YZnAsO is a semiconductor whose band gap is approximately 1.9 eV. Na2ZnSe2 is a semiconductor. Its band gap is about 2.9 eV. ZnTa2O6 is a wide-gap material with a band gap of about 4.36 eV. ZnAs exhibits a band gap of approximately 0.9 eV. RbZnAgS2 is a semiconductor. Its band gap is 2.05 eV. CaZn2N2 is characterized by a band gap of 1.9 eV.